VTe2 (P-3m1): Charge-density-wave ordering temperature (trigonal 1T to monoclinic 1T'' with 3x1x3 double zigzag V chains, on cooling) with 10% of V replaced by Ti; about 280 K, lowered from about 475 K in undoped VTe2 | experimental | value 280 K
MnFe2Si (Fm-3m, polycrystal): Re-entrant transition temperature, below which the ferromagnet gains an antiferromagnetic (canted) component, in MnFe1.9Co0.1Si (5% of the Fe replaced by Co), down from 60 K in undoped MnFe2Si; the transition is gone with 10% of the Fe replaced | experimental | value 14 K
Ta2Se8I (I422): Charge-density-wave (Peierls) ordering temperature with all Ta replaced by Nb (x = 1, (NbSe4)2I), lower than the 263 K of unsubstituted (TaSe4)2I | experimental | value 210 K
Cr (Im-3m, film, 200 nm): Néel temperature (spin-density-wave antiferromagnetic order) of a 200 nm epitaxial Cr film with 1.3 at.% Co on MgO(100) | experimental | value 234 K
Eu(ZnP)2 (P-3m1): Néel temperature (antiferromagnetic order of the Eu moments) with all P replaced by As, EuZn2As2, the x = 1 end of EuZn2(P1-xAsx)2; lower than the 23 K of EuZn2P2 (x = 0) | experimental | value 19 K
Co3(SnS)2 (R-3m, powder): Ferromagnetic Curie temperature from susceptibility with 45% of the S replaced by Se (Co3Sn2S1.1Se0.9); Se lowers it from 171-177 K in the pure compound | experimental | value 133.4 K
SrO (Fm-3m): Critical (top) temperature of the solid-state miscibility gap of rock-salt SrO-BaO solid solutions, reached at Sr fraction 0.55 (Ba fraction 0.45); below it the alloy separates into Sr-rich and Ba-rich rock-salt phases | experimental | value 1356 K
Te2Pd (P-3m1): Maximum superconducting transition temperature under hydrostatic pressure, reached near 0.91 GPa; Tc rises from 1.64 K at ambient pressure and then falls to 1.27 K at 2.5 GPa | experimental | value 1.91 K
V2O3 (R-3c, powder): Néel temperature of the metallic antiferromagnetic (spin-density-wave) order in (V1-xTix)2O3 just above the critical Ti fraction x of about 0.05 (seen from x = 0.052); it rises gradually with more Ti (approximate) | experimental | value 18 K
LaCrSb3 (Pbcm): Magnetic transition temperature of single-crystal LaCrSb3 with V on 36% of the Cr sites, into a complex state between ferromagnetic and glassy (ferromagnetic below 133 K without V) | experimental | value 24 K
Pt (Fm-3m): Spin-glass freezing temperature (low-field susceptibility maximum) of disordered fcc Pt with 3 at.% Mn | experimental | value 2.5 K
Ti (Im-3m): Temperature of the structural transition of pure Ti from hcp (alpha, stable below) to bcc (beta, stable above) on warming, extrapolated to zero heating rate | experimental | value 1168 K
FeGe (P6/mmm): Onset temperature of the incommensurate (canted, double-cone) antiferromagnetic order in hexagonal FeGe annealed at 560 °C, which the authors find leaves uniformly spread Ge vacancies on the Ge1 site in the kagome plane (about 1 Ge atom in 400 lost per anneal, from mass loss). It is lowered from about 65 K in crystals annealed at 320 °C, where the vacancies have gathered into extended defects and the rest is stoichiometric | experimental | value 27 K
BaLa2MnS5 (I4/mcm, powder): Néel temperature, below which the Mn2+ spins order antiferromagnetically (paramagnetic above) | experimental | value 58.5 K
FePd3 (Pm-3m): Approximate temperature below which ordered FePd3 with about 40% of its Pd (not its Fe) replaced by Pt, Fe(Pd0.6Pt0.4)3, changes on cooling from a collinear ferromagnet, as pure FePd3 is, to a canted two-sublattice arrangement of the Fe moments | experimental | value 140 K
FePd (P4/mmm): Curie temperature of L1_0-ordered FePd, below which the order is ferromagnetic (Fe spins parallel) | experimental | value 757 K